NaAsS2
Bandgap: 2.23 eV

zinc arsenide
Bandgap: 0.93 eV